CsCuS6
Band gap: 2.2 eV

RuS1.92
Band gap: 1.29 eV

CoS2
Band gap: 0 eV

Pb9As4S15
Band gap: 1.6 eV